Values from experiment

Experiment gives CrSb (P63/mmc, 120 K) a unit cell of a = 4.117 Å, c = 5.434 Å.
Experiments find that C7H10BrNO4S (P-1, 298 K) has a unit cell of 10.61 Å³ per atom.
Experiments find that C4H9O2NS (P-1, 275 K) has a unit cell of 8.90 Å³ per atom.
Experiments find that FeCr2O4 (Fd-3m, powder) has a unit cell of a = 8.378 Å.
Experiment gives GaMo4Se8 (Imm2, 40 K) a unit cell of a = 7.157 Å, b = 7.218 Å, c = 10.165 Å, 20.20 Å³ per atom.
Experiment gives YbCu2Mo3O12 (P21/m) a unit cell of 13.51 Å³ per atom.
Experiment gives SmGaCo (Pnma) a unit cell of a = 6.868 Å, b = 4.493 Å, c = 7.253 Å, 18.65 Å³ per atom.
Experiment gives C6H5N3 (P21/m, 120 K) a unit cell of 10.31 Å³ per atom.
Experiment gives Sc5Si3 (P63/mcm) a unit cell of a = 7.861 Å, c = 5.812 Å.
Experiment gives AlCr2Co (F-43m) a unit cell of a = 5.784 Å.
Experiment gives Ta3P (P42/n) a unit cell of a = 10.155 Å, c = 5.013 Å, 16.15 Å³ per atom.
Experiments find that C2SeN2 (Pbca, 200 K) has a unit cell of a = 6.847 Å, b = 12.815 Å, c = 8.632 Å, 18.94 Å³ per atom.
Experiment gives BH7C2N4OF4 (P21/c, 120 K) a unit cell of 9.11 Å³ per atom.
Experiment gives Cs2Sn0.89In0.11I5.89 (Fm-3m) a unit cell of a = 11.628 Å.
Experiments find that In2Cu2O5 (P2) has a unit cell of 11.96 Å³ per atom.
Experiment gives Bi2Sb2(TeSe)3 (R-3m) a unit cell of a = 4.225 Å.
Experiments find that CeP2N2O8 (Imma) has a unit cell of a = 6.886 Å, b = 6.894 Å, c = 17.723 Å, 16.18 Å³ per atom.
Experiments find that SiBiTe3 (R-3, powder) has a unit cell of a = 7.27 Å, c = 21.343 Å.
Experiment gives Zn0.9332Cd0.0668S (P63mc) a unit cell of a = 3.844 Å.
Experiment gives DyAu3Al7 (R-3c, 295 K) a unit cell of c = 20.952 Å.
Experiments find that BaFe0.8Cu0.2O2.6 (Pm-3m) has a unit cell of a = 4.062 Å.
Experiment gives LaSI (Pbca, powder, 293 K) a unit cell of a = 14.587 Å, b = 7.371 Å, c = 7.083 Å.
Experiment gives BaYbCo4O7 (P31c) a unit cell of a = 6.265 Å, c = 10.228 Å, 13.37 Å³ per atom.
Experiment gives C6H5O2N2Cl (P21/c, 173 K) a unit cell of 10.87 Å³ per atom.